The band gap is 1.34 eV for Sb0.4Bi0.6SeI and 0.23 eV for cobalt triantimonide (CoSb3).